The conduction band of Pb3Nb2O8 lies 2.72 eV above its valence band. Niobium-tin (Nb3Sn) has no band gap: it is a metal. Nb3Ir is metallic, so its band gap is 0 eV. KTa0.5Nb0.5O3's band gap is 3.6 eV. Na8Si46 has a band gap of 0 eV. It is a metal. Na2ZnSn2S6 is a semiconductor whose band gap is 2.71 eV. Na2SrSiS4 is characterized by a band gap of approximately 3.87 eV. For NaSnAs, $E_g$ = 0.65 eV. NaFe(WO4)2 possesses a band gap of approximately 2.3 eV. NaBi3O4Cl2 is known to have a band gap of 3.04 eV.